Ba4Ge3S9Cl2 possesses a bandgap of 2.91 eV. The bandgap of Ba2SrSc2Cu2S2O5 is about 3.12 eV. BaSn5 is a metallic conductor, and has no bandgap. The accepted value for the bandgap of BaHgSnSe4 is around 1.98 eV. BaOs4P12 has a bandgap of 0 eV. It is a metal. CsBa2GeS4Cl possesses a bandgap of approximately 3.33 eV. With a bandgap of 0.3 eV, barium titanium sulfide (BaTiS3) is a narrow-gap material. With a bandgap of about 3.2 eV, barium nickel tungstate (Ba2NiWO6) is a wide-gap material. LiBa2GaS4 (E_g = 3.54 eV) is a wide-gap material. E_g(Ba0.42Sr0.58Si2) = 1.17 eV.